Band gap
- Tl₂Ge₂S₅: 2.6 eV
- MnGeN₂: 2.5 eV
- V₃Ge: 0 eV
- K₂EuGeSe₅: 1.84 eV
- Ca₃Ge₁₃Rh₄: 0 eV
- CuH₃C₄IN: 2.28 eV